Table 7. Forbidden gap of some solids
Material	$E_g$ (eV)
BaNb₂O₆	3.77
Ag₂Nb₄O₁₁	3.1
GdNbO₄	4.93
NbNi₂Al	0